Table 8. Forbidden gap of some solids
Material	E_g (eV)
NbSn2	0
Nb3Tl	0